KThCuS₃ is a semiconductor with an energy gap of approximately 2.95 eV.

Th₃Al₂ has an energy gap of 0 eV. It is a metal.

Th is metallic, so its energy gap is 0 eV.

ThS is a metallic conductor, and has no energy gap.